Laboratory data

- ErPt (Pnma, powder): formation enthalpy (measured) -237 kJ/mol
- Co2MnSn (Fm-3m, powder, 298 K): formation enthalpy (measured) -62.41 kJ/mol